According to lab measurements, (NH4)2IrCl6 (Fm-3m) has a unit cell of a = 9.87 Å.
In the laboratory, NaSnP (P63mc, powder, 298 K) shows a unit cell of a = 3.882 Å, c = 11.68 Å.
According to lab measurements, MnCr2O4 (Fd-3m, powder, 295 K) has a unit cell of a = 8.44 Å.
According to lab measurements, AgNdMo2O8 (I-4) has a unit cell of a = 5.302 Å, c = 11.619 Å.
In the laboratory, LiFe6Ge6 (P6/mmm) shows a unit cell of a = 8.744 Å, c = 8.033 Å, 13.64 Å³ per atom.
According to lab measurements, AgBiTe2 (P-3m1) has a unit cell of a = 4.468 Å, c = 20.75 Å, 29.89 Å³ per atom.
In the laboratory, LaNi2 (Fd-3m) shows a unit cell of a = 7.312 Å, 16.29 Å³ per atom.
According to lab measurements, MgH12Cl2O6 (C2/m) has a unit cell of 10.11 Å³ per atom.
In the laboratory, InCuW2O8 (C2/c) shows a unit cell of 11.68 Å³ per atom.
According to lab measurements, BaFe2As0.8P1.2 (I4/mmm, 300 K) has a unit cell of a = 3.894 Å, c = 12.669 Å.
In the laboratory, CrTe0.85Sb0.15 (P63/mmc) shows a unit cell of a = 3.999 Å, c = 6.106 Å.
According to lab measurements, BaP2 (P21/c) has a unit cell of a = 6.368 Å, b = 12.133 Å, c = 7.687 Å.
According to lab measurements, Cs2LiLaB2O6 (Pbcm, 296 K) has a unit cell of a = 7.292 Å, b = 10.039 Å, c = 10.396 Å, 15.85 Å³ per atom.
According to lab measurements, Ca2PI (R-3m) has a unit cell of a = 4.31 Å, c = 22.19 Å, 29.75 Å³ per atom.
According to lab measurements, Ni1Ge0.984Al0.016 (Pnma) has a unit cell of a = 5.389 Å, b = 3.438 Å, c = 5.817 Å.
According to lab measurements, Ni3Se2 (R32) has a unit cell of a = 6.029 Å, c = 7.249 Å, 15.21 Å³ per atom.
In the laboratory, Cs4Cd(BiCl6)2 (R-3m, powder, 298 K) shows a unit cell of a = 7.588 Å, c = 37.24 Å.
In the laboratory, LiNiPO4 (Pnma, olivine, Pnma setting, 300 K) shows a unit cell of a = 10.032 Å, b = 5.854 Å, c = 4.677 Å.
In the laboratory, C2H2N2S3O6F6 (C2/c, 120 K) shows a unit cell of 12.29 Å³ per atom.
According to lab measurements, C2H3N5 (P212121, 291 K) has a unit cell of a = 7.032 Å, b = 9.919 Å, c = 12.475 Å, 10.88 Å³ per atom.
In the laboratory, RbW3Cl9 (P-3, 298 K) shows a unit cell of a = 9.241 Å, c = 8.52 Å, 24.23 Å³ per atom.
In the laboratory, Na5Zr2F13 (C2/m) shows a unit cell of 13.34 Å³ per atom.
In the laboratory, MgS (Fm-3m) shows a unit cell of a = 5.203 Å, 17.61 Å³ per atom.
According to lab measurements, TiNbSC (P63/mmc, 300 K) has a unit cell of a = 3.257 Å, c = 11.309 Å.